| Crystal | Bandgap (eV) |
|---|---|
| Zn₃(PS₄)₂ | 3.3 |
| HfS1.81Te0.19 | 0.88 |